The band gap is 1.7 eV for lead(IV) oxide (PbO2), 3.71 eV for H4Pb3C4Br4O4, 1.96 eV for Pb2Pd(SeO3)2Cl2, 1.87 eV for Ag2PbSiS4, 0 eV for Bi2Pb, 0.29 eV for Pb7Bi4Se13, 1.22 eV for Pb0.8Sn0.2S, 0.46 eV for dicalcium plumbide, 1.5 eV for Pb5Sb8S17 and 2.51 eV for Li2PbSiS4.